Energy gap
- BaZn(TeO₃)Cl₂: 4.48 eV
- Hg₂Ta₂O₇: 1.8 eV
- manganese(II) oxide (MnO): 3.6 eV
- Ge(SeO₃)₂: 5.27 eV